Rb₂PtI₆
Forbidden gap: 1.33 eV

Cs2SnI5.28Br0.72
Forbidden gap: 1.29 eV

Bi₄BrI₃O₄
Forbidden gap: 1.78 eV

Cu₂I₂Se₆
Forbidden gap: 1.95 eV

BiBr0.5I0.5
Forbidden gap: 0.1 eV

Bi₄ClI₃O₄
Forbidden gap: 1.81 eV

BiI
Forbidden gap: 0.14 eV

C₂₄H₆₆N₆O₃Bi₃I₁₇
Forbidden gap: 1.59 eV

BiI₃
Forbidden gap: 1.7 eV

CsGeI₃
Forbidden gap: 1.6 eV